OsAsS is known to have a band gap of about 1.3 eV.

Titanium trisulfide (TiS3) possesses a band gap of 1.07 eV.

Ruthenium(IV) sulfide (RuS2) is a semiconductor with a band gap of around 1.3 eV.

The valence and conduction bands of scandium(III) sulfide are separated by 2.8 eV.

How wide is the band gap in ScTlS2? It's approximately 1.51 eV.

BaFe2S3 and Ba2ThCu2S5 have band gaps of 0.16 and 1.86 eV, respectively.

It takes 1.7 eV to lift an electron across the band gap of europium(II,III) sulfide.

The accepted value for the band gap of CsBaAsS4 is approximately 2.91 eV.

Cu2ZnSn0.5Ge0.5S4 is a semiconductor. Its band gap is 1.94 eV.